Ba₃Ge₂O₄Te₃'s band gap is 2.08 eV. What is the band gap of MgZn₃Te₄? It is 2.4 eV. Consider TbTaO₄, which has a band gap of around 4.0 eV. The band gap in TbO₂ amounts to 2.0 eV. Consider TbV₂BiO₈, which has a band gap of approximately 2.62 eV. Tb₄Ti(SeO)₄ is known to have a band gap of 0.33 eV. The band gap of TbMn₂O₅ (1.4 eV) is narrower than that of Lu0.5Tb0.5VO4 (3.0 eV). Tb is a metal, with no band gap. The conduction band of Rb₃Ta₂AsS₁₁ lies around 2.21 eV above its valence band.